Laboratory data

compound	unit cell (experimental)
C10H9N3O2 (P-1, 296 K)	9.97 Å³ per atom
AsP3H18C6S6O6 (P-1, 296 K)	13.52 Å³ per atom
NaTl2MoF6 (Fm-3m)	a = 8.649 Å, 16.17 Å³ per atom
Mn2ScNbO6 (R3, powder)	a = 5.326 Å, c = 14.179 Å
GdNi5 (P6/mmm)	a = 4.909 Å, c = 3.965 Å
CsSmGeSe4 (P212121, 298 K)	a = 6.707 Å, b = 7.067 Å, c = 18.334 Å, 31.04 Å³ per atom
MgSb2O6 (P42/mnm, powder, bystromite (tetragonal), 300 K)	a = 4.653 Å, c = 9.238 Å
PH3O4 (P212121, 295 K)	a = 4.593 Å, b = 8.432 Å, c = 14.28 Å, 8.64 Å³ per atom
USi2Ru2 (I4/mmm)	a = 4.13 Å, c = 9.6 Å, 16.37 Å³ per atom
Na3InP2 (P21/c)	a = 9.401 Å, b = 7.371 Å, c = 15.358 Å
C5H4 (P21/c, 293 K)	9.51 Å³ per atom
RbYbO2 (R-3m)	a = 3.41 Å, c = 19.24 Å
SnAs (Fm-3m, NaCl-type)	a = 5.723 Å
ZrSi (Cmcm, powder)	a = 3.752 Å, b = 9.9 Å, c = 3.749 Å
UAl4 (Imma)	a = 4.41 Å, b = 6.27 Å, c = 13.71 Å
NaAlSiO4 (P213)	a = 7.37 Å, 14.30 Å³ per atom
Er4Ga12Fe (Im-3m, 298 K)	a = 8.472 Å, 17.88 Å³ per atom
KCoH10C4N2O7 (P2/c, 173 K)	9.81 Å³ per atom
As2O3 (Fd-3m, 295 K)	a = 11.073 Å, 16.97 Å³ per atom
Sr2Nb2O7 (Pna21)	a = 26.647 Å, b = 7.936 Å, c = 5.705 Å, 13.71 Å³ per atom
PH12C4SNO3 (P21/c)	9.49 Å³ per atom
Pb3SI3Br (P21/m, 293 K)	34.20 Å³ per atom
Zn0.935P0.065O (P63mc, doped, wurtzite)	a = 3.248 Å, c = 5.205 Å
Mn3Cu0.5Pd0.5N0.92 (Pm-3m, 295 K)	a = 3.956 Å
Na2Cu(CO3)2 (P21/c)	b = 8.19 Å
Fe8N (I4/mmm, film, 40 nm, 295 K)	a = 5.71 Å, c = 6.28 Å
Sn3Pd (Cmce)	a = 17.2 Å, b = 6.47 Å, c = 6.5 Å, 22.60 Å³ per atom
Ba3AlF9 (Pnma)	a = 19.706 Å, b = 5.599 Å, c = 15.173 Å, 16.10 Å³ per atom
TiNbSe4 (P-3m1)	a = 3.503 Å, c = 6.108 Å
Na6MnCl8 (Fm-3m)	a = 11.227 Å, 23.59 Å³ per atom
HoCuSeO (P4/nmm)	a = 3.873 Å
C14H20MnN2O10 (P-1, 295 K)	a = 5.419 Å, b = 9.05 Å, c = 10.044 Å